Table 1. Band gap of some solids
Material	Eg (eV)
calcium bismuth niobate (CaBi2Nb2O9)	3.46
PbO (tetragonal)	1.9
mercury(II) sulfate (HgSO4)	4.13
FeZnMo3O8	1.2
potassium tetratitanate (K2Ti4O9)	3.54
holmium orthochromite	3.29
Pb2V2Se2O11	2.39
europous oxide (EuO)	1.12
Na2Te3Mo3O16	2.95
Si4Al2O2N6	6.2